The accepted value for the band gap of BiCoO3 is 1.7 eV.

CoAs has a band gap of 0 eV. It is a metal.